Some typical values of the band gap are 2.71 eV for CsSnCl2.7Br0.3, 5.93 eV for KZn2BO3Br2, 3.4 eV for CsPb2Br5, 1.38 eV for Cs2TiI2Br4, 2.53 eV for TlPb2Br3I2, 2.2 eV for Cu6PS5Br, 2.1 eV for CsSnBr2.01Cl0.99, 1.78 eV for Bi4BrI3O4, 2.7 eV for mercuric bromoiodide and 2.9 eV for cesium europium tribromide.